Values from experiment

PdCoO2 (R-3m, delafossite) by measurement -> highest zone-centre phonon 730 cm⁻¹
SrC6 (P63/mmc, stage-1 graphite intercalation compound, 300 K) by measurement -> highest zone-centre phonon 1510 cm⁻¹
CsLaNb2O7 (P4/mmm, powder) by measurement -> highest zone-centre phonon 930 cm⁻¹
Ca0.92Mn0.08WO4 (I41/a, nanostructure) by measurement -> highest zone-centre phonon 902 cm⁻¹